RuGe has a 0.15 eV band gap.

LaRu₄As₁₂ is a metallic conductor, and has no band gap.

TiSiRu₂'s band gap is about 0.24 eV.

What is the band gap of RuB₂? It has none, as it is a metal.

Zr₂Ru₃Si₄ is a metallic conductor, and has no band gap.

CaRuO₃ is a metallic conductor, and has no band gap.